According to lab measurements, RbH3Se2O6 (P212121) has a unit cell of a = 5.919 Å, b = 12.504 Å, c = 17.951 Å, 13.84 Å³ per atom.
According to lab measurements, GdNi (Cmcm, 295 K) has a unit cell of a = 3.778 Å, b = 10.334 Å, c = 4.238 Å.
According to lab measurements, LaAl3Pd2 (P6/mmm) has a unit cell of a = 5.508 Å, c = 4.227 Å, 18.51 Å³ per atom.
According to lab measurements, GdBi (Fm-3m) has a unit cell of a = 6.295 Å.
In the laboratory, PbBiO2I (I4/mmm, powder, tetragonal Sillen X) shows a unit cell of a = 4.045 Å, c = 13.494 Å.
In the laboratory, TaNi3 (Pmmn) shows a unit cell of a = 4.24 Å, b = 5.1 Å, c = 4.52 Å, 12.22 Å³ per atom.
According to lab measurements, Ca3Co2O6 (R-3c, powder, 300 K) has a unit cell of a = 9.078 Å, c = 10.384 Å.
According to lab measurements, HoPt2Al3 (Cmmm, polycrystal, 295 K) has a unit cell of a = 10.793 Å, b = 18.695 Å, c = 4.136 Å.